For Li2CO3, the band gap is 7.5 eV.

For LiBiO3, the band gap is 1.63 eV.